Mo is a metal (E_g = 0 eV).

For Pb0.4Ca0.3Sr0.3MoO4, the forbidden gap is 3.4 eV.

MoAl3 is a metal, with no forbidden gap.

Mo5Ge3 has a forbidden gap of 0 eV. It is a metal.

For OsMo, the forbidden gap is zero.

For Sr2ZnMoO6, E_g = 2.7 eV.

NbMo6S8 is metallic, so its forbidden gap is 0 eV.

MoTe2 has a forbidden gap of 1.0 eV.

Mo2N is a metal (E_g = 0 eV).

Ag2MoO4 is a wide-gap material whose forbidden gap is approximately 3.38 eV.